LaFeSiH is a metallic conductor, and has no band gap.

Another example is Pb0.67La0.22TiO3, with a band gap of about 3.26 eV.